Values from experiment

| compound | electron mass [m_e], measured |
|---|---|
| Bi4O4SeCl2 (I4/mmm, tetragonal layered, in the basal plane) | 0.278 |
| P (Cmce, black phosphorus (layered, puckered honeycomb), along b) | 0.13 |
| Bi2SeO2 (I4/mmm, in the basal plane) | 0.13 |
| Zn3N2 (Ia-3, film) | 0.08 |
| CuInSe2 (I-42d, chalcopyrite) | 0.09 |